Antimony(III) selenide (Sb2Se3) is a semiconductor. Its bandgap is 1.2 eV.

How wide is the bandgap in KBiSe2 (alloy)? It's about 0.84 eV.